Measured properties

composition, source, unit cell
"NdAl5Ni2 (Immm, polycrystal)", experimental, a = 3.98 Å
"C14H8CuF4N4O4 (P-1, 293 K)", experimental, 11.1 Å³ per atom
Bi1.2Sb0.8S3 (Pnma), experimental, b = 3.94 Å
"MnGa4 (Im-3m, powder, cubic PtHg4 type, 300 K)", experimental, a = 5.6 Å
Nb1.044Cr1.956 (Fd-3m), experimental, a = 7.01 Å
"Li2Ca (P63/mmc, powder)", experimental, "a = 6.29 Å, c = 10.23 Å"
RbSO2F (P21/m), experimental, b = 5.85 Å
Cr2SiO4 (Fddd), experimental, "a = 5.7 Å, b = 9.58 Å, c = 11.17 Å, 10.9 Å³ per atom"
AgBiSe2 (R-3m), experimental, "a = 4.16 Å, c = 19.79 Å, 24.8 Å³ per atom"
"H2C2N (Pna21, 232 K)", experimental, "a = 11.67 Å, b = 9.48 Å, c = 3.78 Å, 10.5 Å³ per atom"
In0.9542Cd0.0458 (I4/mmm), experimental, c = 4.81 Å
FeH20S2N2O14 (P21/c), experimental, 9.0 Å³ per atom
"SrCo2As2 (I4/mmm, powder, ThCr2Si2-type tetragonal, 300 K)", experimental, a = 3.95 Å
CsBePO4 (Pnma), experimental, "a = 8.71 Å, b = 5.15 Å, c = 8.84 Å, 14.2 Å³ per atom"
Fe4P3H3O15 (C2/c), experimental, 10.5 Å³ per atom
"Cs3KMn4Bi2P6ClO24 (Cc, 293 K)", experimental, 16.2 Å³ per atom
Na2H6PtO6 (P-3), experimental, "a = 5.83 Å, c = 4.75 Å, 9.3 Å³ per atom"
ZrSO (P213), experimental, "a = 5.7 Å, 15.4 Å³ per atom"
"CrTe2 (P-3m1, 120 K)", experimental, "a = 3.78 Å, c = 6.02 Å"
Tl3B3S10 (P-1), experimental, 21.8 Å³ per atom
"NdAlGe (I41md, powder, LaPtSi-type tetragonal, 300 K)", experimental, "a = 4.24 Å, c = 14.66 Å"
"SrFeH8C6N8 (P21/c, 300 K)", experimental, 12.6 Å³ per atom
"Br (Cmce, 250 K)", experimental, "a = 6.73 Å, b = 4.65 Å, c = 8.7 Å, 34.0 Å³ per atom"
"C9H20ClNO4 (P212121, 293 K)", experimental, "a = 8.02 Å, b = 12.53 Å, c = 12.67 Å"
Ca3Ga4O9 (Cmm2), experimental, "a = 14.36 Å, b = 16.82 Å, c = 5.32 Å, 13.4 Å³ per atom"
"CH2N5 (P21/c, 295 K)", experimental, 10.7 Å³ per atom
Ba3Ta6Si4O26 (P-62m), experimental, "a = 8.99 Å, c = 7.79 Å, 14.0 Å³ per atom"
"RbF (Fm-3m, 298 K)", experimental, a = 5.65 Å
K3FeO3 (C2/m), experimental, 18.0 Å³ per atom
(NH4)2PoBr6 (Fm-3m), experimental, a = 10.82 Å
RhAs (Pnma), experimental, "a = 5.65 Å, b = 3.58 Å, c = 6 Å"
Ti0.778Zr0.28Al0.942 (P4/mmm), experimental, c = 4.12 Å